Measured properties

| formula | value [muB per Fe atom], experimental |
|---|---|
| VSe2 (P-3m1): Magnetic moment per Fe atom in 1T-V1-xFexSe2 with Fe replacing half the V (x = 1/2); a paramagnetic moment of low-spin Fe, with no ferromagnetic order | 0.7 |